Values from experiment

CeCoGe3 (I4mm): Approximate critical Si content x in CeCoGe3-xSix at which antiferromagnetic order vanishes (Néel temperature falls to zero) as Si replaces Ge; x = 1.2 Si atoms per formula unit is 40% of the Ge sites | measured | value 1.2 Si atoms per formula unit